Table 3. Band gap of some solids
Material	$E_g$ (eV)
LaMg0.6667Ta0.3333O3	4.6
lanthanum monogermanide (LaGe)	0
lanthanum diantimonide (LaSb2)	0
La2Ni2In	0